composition, source, standard entropy [J/(mol K)]
"KSCN (Pbcm, 298.15 K)", measured, 124.3
"Na2MoO4 (Fd-3m, 298.15 K)", measured, 159.7
"HgCl2 (Pnma, 298 K)", measured, 140
"CuSbSe2 (Pnma, 298 K)", measured, 173
"TiO2 (I41/amd, anatase, 298 K)", measured, 49.8
"Si (Fd-3m, 298.15 K)", measured, 18.8
"CrCl2 (Pnnm, 298.15 K)", measured, 115.3
"C6Cl4O2 (P21/c, 298.15 K)", measured, 258.4
"Sr2Nb2O7 (Cmc21, 298.15 K)", measured, 238.5
"Sm2O3 (C2/m, 298 K)", measured, 151.1
"SrCO3 (Pnma, 298.15 K)", measured, 100
"Mg3Si4O10(OH)2 (P-1, 298.15 K)", measured, 260.8